| Material | Band-gap energy (eV) |
|---|---|
| lithium manganese oxide (LiMn₂O₄) | 1.2 |
| lithium bromide | 7.6 |
| lithium metavanadate | 3.1 |
| Li₂SrSiS₄ | 3.94 |
| LiBa₂GaS₄ | 3.54 |
| Li₂PbGeS₄ | 2.41 |
| Li₂In₂SiSe₆ | 2.54 |
| Li₂ZnSnS₄ | 2.87 |
| lithium zinc arsenide | 1.51 |
| Li₅GaSe₄ | 3.2 |